RbCdCO3F is an insulator. Its band gap is around 5.35 eV. RbBiGeS4 exhibits a band gap of 2.23 eV.